Values from experiment

- YbIn3 (Pm-3m): unit cell (experimental) a = 4.611 Å, 24.51 Å³ per atom
- CeRh2Ga2 (P4/nmm, polycrystal, 295 K): unit cell (experimental) a = 4.332 Å, c = 9.72 Å
- FeGeO3 (C2/c): unit cell (experimental) 11.36 Å³ per atom
- Ho2In (P63/mmc): unit cell (experimental) a = 5.3 Å, c = 6.628 Å, 26.87 Å³ per atom
- V2AsC (P63/mmc, powder, 293 K): unit cell (experimental) a = 3.111 Å, c = 11.39 Å
- KCa9CoP7O28 (R3c): unit cell (experimental) a = 10.402 Å, c = 37.009 Å, 12.56 Å³ per atom
- BaLaMnO4 (I4/mmm): unit cell (experimental) a = 3.903 Å, c = 13.266 Å
- Te (P3121): unit cell (experimental) a = 4.457 Å, c = 5.929 Å, 34.00 Å³ per atom
- Zn0.77Mn0.23Se (F-43m): unit cell (experimental) a = 5.719 Å
- Bi7O5F11 (C2, powder, 293 K): unit cell (experimental) a = 13.524 Å, b = 5.529 Å, c = 9.189 Å
- LaInO3 (Pnma, orthorhombic perovskite, Pnma setting): unit cell (experimental) a = 5.941 Å, b = 8.219 Å, c = 5.725 Å
- Lu2V2O7 (Fd-3m, powder): unit cell (experimental) a = 9.937 Å